Laboratory data

Mg2P2O7 (P21/c) | lab-measured | unit cell c = 9.053 Å
Li3LaBi2 (P-3m1, 200 K) | lab-measured | unit cell a = 4.701 Å, c = 7.543 Å, 24.06 Å³ per atom
BiGaTeO6 (P312) | lab-measured | unit cell a = 5.107 Å, c = 4.932 Å
C8H7NS (P21, 150 K) | lab-measured | unit cell 11.12 Å³ per atom
Pd2.728Au0.400Sn0.872 (Pm-3m) | lab-measured | unit cell a = 3.984 Å
BaH2O2 (Pnma, 150 K) | lab-measured | unit cell a = 10.958 Å, b = 16.414 Å, c = 7.074 Å, 12.72 Å³ per atom
Ag2ZnSiO4 (Pc, powder) | lab-measured | unit cell b = 5.497 Å
RbLaSe2 (R-3m, 153 K) | lab-measured | unit cell a = 4.431 Å, c = 23.71 Å
HCBr (P21/c, 150 K) | lab-measured | unit cell 16.50 Å³ per atom
V6O11 (P-1) | lab-measured | unit cell a = 5.448 Å
NaAlF4 (Cmcm) | lab-measured | unit cell a = 3.612 Å, b = 14.947 Å, c = 5.262 Å, 11.84 Å³ per atom
LuRhPb (P-62m) | lab-measured | unit cell a = 7.669 Å
C6H7O3N3 (P21/c, 173 K) | lab-measured | unit cell 9.46 Å³ per atom
BaMgF4 (Cmc21, 10 K) | lab-measured | unit cell a = 4.119 Å, b = 14.463 Å, c = 5.811 Å, 14.43 Å³ per atom
Ba4DyRu3O12 (R-3m, powder) | lab-measured | unit cell a = 5.865 Å, c = 29.066 Å
YVO3 (Pnma) | lab-measured | unit cell a = 5.589 Å, b = 7.55 Å, c = 5.282 Å, 11.14 Å³ per atom
LaCoPO (P4/nmm, powder, 1111-type tetragonal, 300 K) | lab-measured | unit cell c = 8.365 Å
KMgF3 (Pm-3m) | lab-measured | unit cell a = 3.99 Å, 12.70 Å³ per atom
GdClO (P4/nmm, powder) | lab-measured | unit cell a = 3.95 Å, c = 6.672 Å
AuBr (P42/ncm) | lab-measured | unit cell a = 4.296 Å, c = 12.146 Å, 28.02 Å³ per atom
HoAs (Fm-3m) | lab-measured | unit cell a = 5.771 Å, 24.02 Å³ per atom
Pr2SeF4 (R-3m) | lab-measured | unit cell a = 4.12 Å, c = 23.028 Å
BaTi0.96Sn0.04O3 (R3m, 173 K) | lab-measured | unit cell a = 5.66 Å, c = 6.958 Å
HC2NCl (P21/c, 294 K) | lab-measured | unit cell 14.54 Å³ per atom